Ag₅SbS₄
Band gap: 1.6 eV

NaHfCuS₃
Band gap: 1.5 eV